Values from experiment

composition & method & value [muB] \\
\hline
LiCoF4 (P21/c, powder, 2 K): Ordered magnetic moment per Co3+ ion (magnitude) in the collinear antiferromagnetic state at 2 K; magnetic cell 2a, b, c, with neighbouring Co spins antiparallel within each perovskite-like (100) layer and reversed on translation along a, moments roughly perpendicular to the layers & experiment & 3.62 \\